Reported measurements

| composition | value [1e17 cm-3], measured |
|---|---|
| SiC (P63mc): Solubility limit of manganese in SiC: the highest Mn concentration taken up uniformly by crystals doped during sublimation growth (for most impurities reached above 2400 degC on the (0001) Si face; lattice site not determined) | 3 |